RhTa has a band gap of 0 eV. It is a metal.

TaTe2 is a metallic conductor, and has no band gap.

With a band gap of 2.21 eV, K3Ta2AsS11 is a semiconductor.

Ta3Al has a band gap of 0 eV. It is a metal.